With a band gap of approximately 5.3 eV, barium zirconium oxide (BaZrO₃) is an insulator.

For Zr2.86N3.52O0.48, the band gap is 1.75 eV.

RhZr is a metal (E_g = 0 eV).

Take the band gap of CsZr0.5W1.5O6 to be about 3.5 eV.

ZrIrSb has a band gap of 1.9 eV.

For Zr₅Sn₃, the band gap is zero.

For Zr0.25Nb0.75, the band gap is zero.

Zr₂Fe is metallic, so its band gap is 0 eV.

The band gap of ZrGeTe₄ is 0.5 eV.

Zr₇₅Rh₂₅ has no band gap: it is a metal.